| Crystal | Band gap (eV) |
|---|---|
| palladium diphosphide (PdP₂) | 0.65 |
| Ag₆Ge₁₀P₁₂ | 0.76 |
| Li₃GaP₂ | 2.18 |
| PrFe₄P₁₂ | 0 |
| NaB₃P₂S₁₀ | 3.42 |
| P (black) | 0.3 |